| Crystal | Bandgap (eV) |
|---|---|
| copper monochloride (CuCl) | 3.4 |
| cesium cadmium chloride (CsCdCl3) | 4.75 |
| Cs3Bi2Br6.75Cl2.25 | 2.67 |
| CuSe2Cl | 1.45 |
| cesium chloride | 8.3 |
| CuAlBr2Cl2 | 4.39 |